Laboratory data

## W0.188Mo0.812 (Im-3m, load 9.81 N, 300 K)
Experimental results
Vickers hardness: 2 GPa

## Ta4AlC3 (P63/mmc, polycrystal)
Experimental results
Vickers hardness: 6.1 GPa

## NaBrO3 (P213)
Experimental results
Vickers hardness: 1.9 GPa

## CuBi2O4 (P4/ncc, load 0.245 N)
Experimental results
Vickers hardness: 3.5 GPa

## SiO2 (C2/c, polycrystal, load 4.9 N)
Experimental results
Vickers hardness: 11 GPa

## HfV2 (Fd-3m, polycrystal)
Experimental results
Vickers hardness: 4.3 GPa

## Ni1.04Si1.93 (Fm-3m)
Experimental results
Vickers hardness: 10 GPa

## Cu1.10Pt0.83Pd0.14Bi0.97S2.96 (P212121, load 0.245 N)
Experimental results
Vickers hardness: 0.47 GPa

## Cr2AlC (P63/mmc, load 0.49 N)
Experimental results
Vickers hardness: 8.3 GPa

## Ag8GeS6 (Pna21)
Experimental results
Vickers hardness: 1.1 GPa